Bandgap
- Pr5Si3: 0 eV
- osmium sesquisilicide: 2.3 eV
- LaCu2Si2: 0 eV
- calcium magnesium silicide: 0.26 eV